Laboratory data

| formula | value [T], measured |
|---|---|
| NbFe2 (P63/mmc, polycrystal, 0.1 K): Approximate applied magnetic field (mu0 Hc) that suppresses the spin-density-wave order of stoichiometric NbFe2 at 0.1 K, switching it to a field-polarised paramagnetic state | 0.6 |
| LaFeAsO (P4/nmm, 8 K): Magnetic hyperfine field at Fe (a measure of the ordered Fe moment) in the antiferromagnetic state at 8 K and 20 GPa, lowered from 5.3 T at ambient pressure | 2.2 |
| Fe3Ge (Fm-3m, powder, 77 K): Mean 57Fe hyperfine field (magnitude, a proxy for the mean Fe moment) at 77 K in D03-ordered Fe3(Ge,Si); it stays practically constant at this value as Si replaces 0 to 100% of the Ge, and the mean Fe moment from saturation magnetization also changes little | 26.2 |